- SbI3Cl8 (P-1): unit cell (measured) b = 7.13 Å
- FeNbO4 (P42/mnm): unit cell (measured) a = 4.68 Å